What is the gap of KAg3Se2? It is 1.0 eV.

KSmGeSe4 has a 2.2 eV gap.

How wide is the gap in KZrCuS3? It's approximately 1.4 eV.

With a gap of 1.0 eV, K2CsSb is a semiconductor.

The gap in K2EuSiSe5 amounts to around 2.0 eV.

What is the gap of K2Mg0.5Zn2.5Se4? It is about 3.06 eV.

It takes about 0.9 eV to lift an electron across the gap of KSb.

Consider K2Cu2GeS4, which has a gap of 2.3 eV.

KBiS2 (alloy) is a semiconductor. Its gap is about 1.23 eV.

K6Sb12O18(SbS3)2 has a 2.25 eV gap.